The gap is 5.6 eV for caesium hafnium chloride (Cs₂HfCl₆), 2.37 eV for rubidium tetrachloroaurate, 2.25 eV for PbVO₃Cl and 4.27 eV for CsPb₂Cl₅.